Copper(II) niobate has a bandgap of 1.9 eV.

With a bandgap of 3.8 eV, Cs3Cu2I5 is a wide-gap material.

Cu2GeS1.8Se1.2 is characterized by a bandgap of 1.43 eV.

The conduction band of Cu3YS3 lies 1.78 eV above its valence band.

LaNi3Cu2 is a metallic conductor, and has no bandgap.

The conduction band of copper cobaltite (CuCo2O4) lies approximately 1.38 eV above its valence band.